RuGe
Band gap: 0.15 eV

CeORuP
Band gap: 0 eV

BaRu₄Sb₁₂
Band gap: 0 eV

RuAs₂
Band gap: 0.8 eV